What is the bandgap of Zr₂Al? It has none, as it is a metal.

The bandgap of BaHf0.54Zr0.46S3 is 1.94 eV.

ZrSnS₃ is a semiconductor. Its bandgap is 1.16 eV.

Consider BaZr0.999Bi0.001O3, which has a bandgap of 4.9 eV.

ZrTe₅'s bandgap is 0.07 eV.

The accepted value for the bandgap of ZrW₂O₈ is 4.0 eV.

For OV₃Zr₃, the bandgap is zero.

ZrO₂ possesses a bandgap of around 5.8 eV.

RhZr₂ is a metallic conductor, and has no bandgap.

SnZrSe₃ exhibits a bandgap of 1.07 eV.